K2Ti4O9
Band-gap energy: 3.54 eV

NdInO3
Band-gap energy: 4.13 eV